Reported measurements

According to lab measurements, TlPbI3 (Cmcm) has a band gap of 2.2 eV.
In the laboratory, Cu0.11Li0.89GaO2 (Pna21) shows a band gap of 3.0 eV.
According to lab measurements, LiNbO3 (R3c, optical absorption edge, 298 K) has a band gap of 3.7 eV.
According to lab measurements, BaPrCuS3 (Pnma, powder) has a band gap of 2.1 eV.
In the laboratory, Ti2O3 (R-3c, corundum, earlier experiment) shows a band gap of 0.1 eV.
In the laboratory, LiGe2N3 (Cmc21, powder, diffuse reflectance) shows a band gap of 3.9 eV.
According to lab measurements, TePb (Fm-3m, film, spectroscopic ellipsometry) has a band gap of 0.3 eV.
In the laboratory, Zn2Al0.015Ge0.985O4 (R-3, diffuse reflectance) shows a band gap of 4.3 eV.
In the laboratory, ZnPS3 (C2/m) shows a band gap of 3.4 eV.
According to lab measurements, Ga2O3 (R-3c, film, optical transmittance) has a band gap of 5.2 eV.
According to lab measurements, Cu2S (P21/c, nanostructure, monoclinic low chalcocite, UV-visible reflectance) has a band gap of 1.1 eV.
According to lab measurements, Cs0.5Rb0.5SnI3 (Pnma, photoluminescence peak) has a band gap of 1.5 eV.
In the laboratory, CdTe0.73Se0.27 (F-43m, film, photoluminescence) shows a band gap of 1.4 eV.
In the laboratory, Al0.26Ga1.74O3 (R-3c, film, optical transmittance) shows a band gap of 5.4 eV.
In the laboratory, MnSe (Fm-3m, film, rock salt, optical transmission) shows a band gap of 2.6 eV.
In the laboratory, AgGaS2 (I-42d) shows a band gap of 2.6 eV.
According to lab measurements, In0.065Ga0.935N (F-43m, film, absorption edge in photoluminescence excitation, 7 K) has a band gap of 3.1 eV.
According to lab measurements, GaTe (C2/m, film, 49 nm, free-exciton peak in cw micro-photoluminescence, 10 K) has a band gap of 1.8 eV.
According to lab measurements, Ba2MnO2Ag1.86Se2 (I4/mmm, optical) has a band gap of 1.2 eV.
According to lab measurements, CuIn0.2Ga0.8S1.6Se0.4 (I-42d, optical absorption, 295 K) has a band gap of 2.0 eV.
In the laboratory, AlP (F-43m) shows a band gap of 2.5 eV.